Li₂MnO₃
Gap: 2.17 eV

Li₂SnS₃
Gap: 2.38 eV

LiMgP
Gap: 2.43 eV

LiBr
Gap: 7.6 eV

LiLa₃SnS₇
Gap: 2.4 eV

Li₅GaSe₄
Gap: 3.2 eV

Lu0.5Pr0.5VO4
Gap: 3.21 eV

Lu0.5Ho0.5VO4
Gap: 3.68 eV

Ir₃Lu
Gap: 0 eV

LuCoC₂
Gap: 0 eV